Reported measurements

As measured, Cd2P3I (Cc) is found to have a unit cell of 23.74 Å³ per atom.
As measured, C8H4N4NaNiO2S4 (P21/c, 230 K) is found to have a unit cell of 14.05 Å³ per atom.
C10H5ClF2N2OS (P-1, 296 K) was studied experimentally, and its unit cell equals a = 6.929 Å, b = 7.33 Å, c = 12.179 Å.
As measured, Na4Ge2Te5 (P21/c, 293 K) is found to have a unit cell of 31.18 Å³ per atom.
As measured, SrHBr (P4/nmm, powder) is found to have a unit cell of c = 7.269 Å.
PH3O4 (P212121, 295 K) was studied experimentally, and its unit cell equals a = 4.555 Å, b = 8.336 Å, c = 14.107 Å, 8.37 Å³ per atom.
CeCu5Sn (Pnma) was studied experimentally, and its unit cell equals a = 8.323 Å, b = 5.064 Å, c = 10.597 Å.
In2Mo6Se6 (P63/m, hexagonal quasi-1D chain structure) was studied experimentally, and its unit cell equals a = 8.854 Å, c = 4.493 Å.
As measured, As2W3C15O15 (P-1) is found to have a unit cell of 17.04 Å³ per atom.
As measured, VP4 (C2/c) is found to have a unit cell of a = 5.259 Å, b = 10.997 Å, c = 5.879 Å.
Ti3Cu (P4/mmm) was studied experimentally, and its unit cell equals a = 4.158 Å, c = 3.594 Å, 15.53 Å³ per atom.
As measured, Rb3Ta2AgSe12 (P21/c) is found to have a unit cell of 29.30 Å³ per atom.
Cu0.07Zn0.93Cr2Se4 (Fd-3m, 295 K) was studied experimentally, and its unit cell equals a = 10.486 Å.
As measured, LaSrCrO4 (I4/mmm, tetragonal K2NiF4-type layered perovskite, 300 K) is found to have a unit cell of a = 3.872 Å, c = 12.516 Å.
As measured, Cs2AgBiBr6 (Fm-3m, powder, 293 K) is found to have a unit cell of a = 11.29 Å.
C7H7CoNO6 (C2/c, 293 K) was studied experimentally, and its unit cell equals 9.58 Å³ per atom.